Researchers measured VN (Fm-3m, film, 295 K) and found that its plasma energy is 8 eV.
Researchers measured ZrN (Fm-3m, film, 295 K) and found that its plasma energy is 7.3 eV.
Researchers measured LiFeAs (P4/nmm, in the basal plane) and found that its plasma energy is 1 eV.
When Na (Im-3m, by fitting optical data) is measured, the plasma energy is 5.7 eV.
When LaFePO (P4/nmm, in the basal plane) is measured, the plasma energy is 1.9 eV.
Researchers measured V (Im-3m) and found that its plasma energy is 5.2 eV.
Researchers measured CeRhIn4.78Sn0.22 (P4/mmm) and found that its plasma energy is 3.8 eV.
When BaFe2As2 (Fmmm, in the basal plane, 5 K) is measured, the plasma energy is 0.63 eV.